ThRh3
Bandgap: 0 eV

GdRh3B
Bandgap: 0 eV

CuRh2Se4
Bandgap: 0 eV

URhSi
Bandgap: 0 eV

Hf2Rh
Bandgap: 0 eV

NaRhO2
Bandgap: 1.8 eV